RuGe is a narrow-gap material whose gap is 0.15 eV. Barium digermanide's gap is 1.0 eV. The gap of GeRh is 0 eV, as it is metallic. Na2ZnGe2Se6 is a semiconductor with a gap of about 2.36 eV. LuGe2 is a metal, with no gap. GeS0.46Se0.54 has a 1.36 eV gap.